Band gap
- ScCuCa0.05O2: 3.93 eV
- ScGa₃: 0 eV
- Sc₃NiC₄: 0 eV
- Re₂Sc: 0 eV
- Os₂Sc: 0 eV
- CuScO₂: 3.5 eV
- Sr₃Sc₂Ag₂Se₂O₅: 2.4 eV
- Sc₂O₃: 6.0 eV
- Sc₆RhTe₂: 0 eV
- Co₂Sc: 0 eV